MnC2(SN)2 has a 4.2 eV band gap.

Hg0.85Mn0.15Se exhibits a band gap of 0.41 eV.